Measured properties

formula, source, unit cell
"CH3O2N4 (C2/m, 296 K)", measured, 9.68 Å³ per atom
"Pr4Mn2As5 (P-3m1, powder)", measured, "a = 4.246 Å, c = 17.403 Å"
"La4RuMg (F-43m, powder)", measured, a = 14.336 Å
TiC0.961 (Fm-3m), measured, a = 4.326 Å
"Sr2Fe2O5 (Pbcm, 295 K)", measured, a = 5.551 Å
"Al2O3 (R-3c, corundum, 300 K)", measured, "a = 4.754 Å, c = 12.982 Å"
Rb2Ag2GeS4 (C2/c), measured, 26.06 Å³ per atom
KGdP4O12 (P21), measured, 13.35 Å³ per atom
"SrEuZr2O6 (Pnma, 300 K)", measured, "a = 5.822 Å, b = 8.202 Å, c = 5.798 Å"
"H7C6N3O (P21/c, 293 K)", measured, 9.81 Å³ per atom
"C14H24N2NiO15P4 (C2/c, 293 K)", measured, 9.56 Å³ per atom
Zr0.98Fe0.02SiO4 (I41/amd), measured, "a = 6.599 Å, c = 5.985 Å"
Ba3ScInCu2S2O5 (I4/mmm), measured, c = 27.317 Å
"Na3B3H4O8 (Cc, 293 K)", measured, 9.50 Å³ per atom
Bi2Ge0.4Si0.6O5 (Cmc21), measured, "a = 15.412 Å, b = 5.484 Å, c = 5.371 Å"
AsPd5 (C2/m), measured, "a = 5.514 Å, b = 7.725 Å, c = 8.427 Å"